Experimental results

As measured, LiNbWO6 (R3c, 292 K) is found to have a unit cell of a = 5.151 Å, c = 13.665 Å.
Ba2Co2ClF7 (P21/m) was studied experimentally, and its unit cell equals 15.86 Å³ per atom.